AgFeSe2's band gap is approximately 0.23 eV.

It takes approximately 2.21 eV to lift an electron across the band gap of GdFeO3.

For CuFeS2, the band gap is 0.53 eV.

What is the band gap of Fe2As? It has none, as it is a metal.

For FeS, Eg = 0.1 eV.

The accepted value for the band gap of FeC2(SN)2 is about 3.2 eV.

Er(FeGe)2 is metallic, so its band gap is 0 eV.

For MnFeCoGe, the band gap is zero.

The conduction band of GdFe2BiO6 lies about 1.8 eV above its valence band.

Bi2Fe4O9 (Eg = 2.1 eV) is a semiconductor.